The bandgap of BiCu is 0 eV, as it is metallic.

EuScCuS3 is known to have a bandgap of approximately 1.63 eV.

CuPbAsS3 possesses a bandgap of 1.33 eV.

The conduction band of YCuTe2 lies about 0.6 eV above its valence band.

Going from Cs4CuSb2Cl12 to Cu2MnGeS4, the bandgap rises from 1.0 eV to 2.21 eV.